The valence and conduction bands of Cs2Au2Br6 are separated by 1.6 eV. Tl2Au4S3 (E_g = 1.63 eV) is a semiconductor. For BaCr2As2, the band gap is zero. ZnAs2 has a band gap of around 0.92 eV. AgCdAsS3 is a semiconductor whose band gap is around 2.2 eV. What is the band gap of Tl3AsS4? It is 1.8 eV.